Table 5. Bandgap of some solids
Material	$E_g$ (eV)
Mg2SiO4	8.7
AgMg3	0
Mg2Ge	0.54
Ba1.9Eu0.1MgSi2O7	6.89
LiMgBi	0.4
Al2Mg3	0
Sr2MgMoO6	2.7
MgSn(OH)6	4.09
Mg3As2	2.6
CaMg1.42Zn0.58N2	2.8